Laboratory data

## KYC8O8 (P4/mcc)
Experimental results
unit cell: a = 6.201 Å, c = 11.639 Å, 12.43 Å³ per atom

## Si(PbSe2)2 (P21/c)
Experimental results
unit cell: a = 8.567 Å, b = 7.074 Å, c = 13.616 Å

## K2MnH2OF5 (P21/m)
Experimental results
unit cell: 13.51 Å³ per atom

## C8H9N2O2 (P-1, 120 K)
Experimental results
unit cell: 9.36 Å³ per atom

## LaB4Ru4 (P42/n)
Experimental results
unit cell: a = 7.541 Å, c = 4.012 Å, 12.68 Å³ per atom

## EuMo5O8 (P21/c, 293 K)
Experimental results
unit cell: 11.63 Å³ per atom

## CuAl2O4 (Fd-3m, powder)
Experimental results
unit cell: a = 8.076 Å

## Hg6P4PbCl6 (P213, 293 K)
Experimental results
unit cell: a = 11.884 Å, 24.68 Å³ per atom

## La0.8Sr0.2Ga0.8Mg0.2O3 (Pm-3m, cubic perovskite)
Experimental results
unit cell: a = 3.914 Å

## Re3S7Cl7 (P31c)
Experimental results
unit cell: a = 8.998 Å, c = 22.493 Å, 23.19 Å³ per atom

## Nb2In0.2Sn0.8C (P63/mmc, 293 K)
Experimental results
unit cell: a = 3.224 Å, c = 13.907 Å

## BaNa2Si4 (Ima2, 296 K)
Experimental results
unit cell: a = 9.524 Å, b = 17.98 Å, c = 8.57 Å, 26.21 Å³ per atom

## TbNi2B2C (I4/mmm, 295 K)
Experimental results
unit cell: a = 3.554 Å, c = 10.435 Å

## Fe0.5Co0.5Ga3 (P42/mnm)
Experimental results
unit cell: a = 6.259 Å, c = 6.5 Å

## Na0.94K0.06CN (Pmmn, 5 K)
Experimental results
unit cell: a = 3.661 Å, b = 5.508 Å, c = 4.825 Å

## Fe3Mo3C (Fd-3m, powder)
Experimental results
unit cell: a = 11.114 Å